GaCuO2 (Pna21, powder): Al fraction x in ion-exchanged Cu(Ga1-xAlx)O2 at which the tetragonal γ-LiAlO2-type phase first appears; below it the powder is single-phase wurtzite-derived β (x sampled in steps of 0.1) | measured | value 0.7 Al fraction of Ga sites